Gd4O4Se3 exhibits a band gap of approximately 1.46 eV.

Ca3Cu2O4Cl2 is characterized by a band gap of around 1.4 eV.